The band gap is 0 eV for CeSb, 0.3 eV for Sb₂Te₃, 2.36 eV for Ca₂Sb₂O₂S₃, 0.81 eV for GaAs0.5Sb0.5, 1.68 eV for HgSb₄S₈ and 0.23 eV for ScPdSb.